Band gap
- KBiFe₂O₅: 1.6 eV
- CuFeS₂: 0.53 eV
- Fe₂O₃: 2.2 eV
- CeFe₂Al₁₀: 0.06 eV
- FeVO₄: 2.1 eV
- BaZr0.92Fe0.08O3: 3.2 eV
- Fe₃Si: 0 eV
- Y₃Fe₅O₁₂: 2.8 eV
- BaZr0.96Fe0.04O3: 3.4 eV
- La(FeP)₂: 0 eV